It takes around 2.2 eV to lift an electron across the forbidden gap of cesium hexabromotellurate(IV) (Cs₂TeBr₆).

The forbidden gap of bismuth tellurium bromide is 0.62 eV.

With a forbidden gap of 4.63 eV, Cs2SnCl5.77Br0.23 is a wide-gap material.

The forbidden gap of CuTe₂Br is about 1.2 eV.

The accepted value for the forbidden gap of triniobium octabromide (Nb₃Br₈) is 0.37 eV.

With a forbidden gap of 2.13 eV, Cs3Bi2Br4.44I4.56 is a semiconductor.

$E_g$(SrFBiS₂) = 1.07 eV.

Bismuth oxide iodide (BiOI) is a semiconductor with a forbidden gap of 1.79 eV.

CoBi has a forbidden gap of 0 eV. It is a metal.

The accepted value for the forbidden gap of bismuth monobromide (BiBr) is around 0.22 eV.